| Compound | Bandgap (eV) |
|---|---|
| SiO2 | 9.0 |
| Sr2PbO4 | 1.75 |